Values from experiment

[experimental] Lu2SiO5 (C2/c, 293 K): unit cell = 12.8 Å³ per atom